Reported measurements

formula, source, value [Cd fraction of cation sites]
"ZnO (Fm-3m, film): Cd fraction x in sputtered CdxZn1-xO films above which rock salt, not wurtzite, is the structure at ambient pressure. Replacing Zn by Cd stabilises rock salt relative to wurtzite, and the transition pressure falls steadily as x rises towards this value", lab-measured, 0.67